Ir2Sc has a gap of 0 eV. It is a metal. With a gap of 6.0 eV, lanthanum scandium oxide is an insulator. ScTlS2 is characterized by a gap of 1.51 eV. Sc5Si3 has a gap of 0 eV. It is a metal.